The gap in LiVCuO4 amounts to 2.15 eV.

The gap of PrVO4 is about 3.06 eV.

LiMgP0.83V0.17O4 exhibits a gap of 3.9 eV.

Ti0.993V0.007O2 is known to have a gap of 3.18 eV.

The gap of YVO4 is about 3.7 eV.

Ti0.9375V0.0625O2 is a semiconductor with a gap of 2.91 eV.